C5H6IN3O2 is a semiconductor with a band gap of about 2.53 eV. Co(IO3)2 has a band gap of 3.7 eV. Eg(K2TeI6) = 1.38 eV. What is the band gap of Ge38Sb8I8? It is approximately 1.16 eV. CaI2 is characterized by a band gap of 6.0 eV. Te2I is a semiconductor. Its band gap is approximately 0.69 eV. Pb3.0SBr1.2I2.8 is a semiconductor. Its band gap is about 2.26 eV. C18H42Bi2I9N3 has a wider band gap (2.02 eV) than TeI (α) (1.32 eV). Another example is Cs2TiBr2I4, with a band gap of about 1.04 eV.